{"formula": "LaH23C4N6Cl4O10 (Cmc21, 293 K)", "source": "measured", "unit cell": "a = 17.625 Å, b = 6.887 Å, c = 17.045 Å, 10.78 Å³ per atom"}